Some typical values of the bandgap are 3.64 eV for Li2La2Ti3O10, 3.85 eV for BaLa4Ti4O15, 3.22 eV for BTO (BaTiO3) and 0 eV for PRuTi.